The band gap is 3.02 eV for InGaZn9O12, 3.9 eV for NaInO2, 0 eV for InPb, 1.1 eV for InSbSe3, 0.7 eV for In3As2P and 2.28 eV for CdIn2S4.